The bandgap is 2.16 eV in CsInTe2, against 1.04 eV in dicopper telluride.

CuIn5Te8 is known to have a bandgap of 0.94 eV.

Bi2Te1.584S1.416 is known to have a bandgap of 0.2 eV.